DyCrO3
Band gap: 3.28 eV

CrVO4
Band gap: 2.6 eV

CeCrGe3
Band gap: 0 eV

Cr2O3
Band gap: 3.4 eV